Table 5. Bandgap of some solids
Material	$E_g$ (eV)
Y3Ru4Ge13	0
CeRu4As12	0.1
RuTi	0
RuS2	1.3
RuSe2	0.9
URu2Si2	0
NbRu3	0
Ru7B3	0
Sr(RuO3)2	0.4
PrRu4As12	0